CoSbS (Eg = 0.69 eV) is a semiconductor.

SmCo₉Si₄ has no forbidden gap: it is a metal.

What is the forbidden gap of CoS₂? It has none, as it is a metal.

It takes 1.49 eV to lift an electron across the forbidden gap of Ba₂CoO₂Ag₂Se₂.

LuGa₅Co has a forbidden gap of 0 eV. It is a metal.

The valence and conduction bands of CoTiO₃ are separated by approximately 2.25 eV.

What is the forbidden gap of Ce₂CoIn₈? It has none, as it is a metal.

Y₂Co₁₇ is metallic, so its forbidden gap is 0 eV.

Co₂Ge has no forbidden gap: it is a metal.

CoCl₂ has a forbidden gap of about 3.35 eV.